What is the band gap of Ni3Ga? It has none, as it is a metal.

E_g(GaCuO2 (Pna21)) = 1.47 eV.

Consider Ga4SnS7, which has a band gap of 3.1 eV.

The band gap in Ga(IO3)3 amounts to around 3.94 eV.

With a band gap of approximately 1.23 eV, CuGaTe2 is a semiconductor.

Ga2Sn2S5 has a wider band gap (2.14 eV) than Ca5Ga2Sb6 (0.43 eV).

LiGaS2 has a 4.15 eV band gap.

The band gap of AgCd2GaSe4 (1.7 eV) is narrower than that of BiGaTeO6 (3.49 eV).